Some typical values of the band gap are 2.62 eV for TbV2BiO8, 1.21 eV for YMn2O5, 3.4 eV for PbHfO3, 4.9 eV for BaZr0.9999Bi0.0001O3, 2.5 eV for CoCr2O4, 3.5 eV for ZnSnO3, 3.4 eV for AgIO3, 1.8 eV for ZnBi2O6, 0.3 eV for Sr2CeIrO6 and 2.9 eV for Zn2In2O5.